It takes around 1.83 eV to lift an electron across the band gap of Rb2Ag2GeSe4.

Take the band gap of Sr3Sc2Ag2Se2O5 to be about 2.4 eV.